Gap
- titanium(II) hydride (TiH2): 0 eV
- C5H6ClN3O2: 2.87 eV
- alane (AlH3): 3.72 eV
- NiOOH: 1.75 eV